Laboratory data

| formula | Sommerfeld coefficient [mJ/(mol K²)], measured |
|---|---|
| CeCoGe2 (Cmcm, roughly, with about 4% of the cobalt missing, below 10 K, from the heat capacity, on a single crystal) | 120 |
| LaOs4Sb12 (Im-3, roughly, from the heat capacity) | 36 |
| InPdU (P-62m) | 280 |
| Ta2PdSe6 (C2/m, by relaxation calorimetry, on a polycrystal) | 6.4 |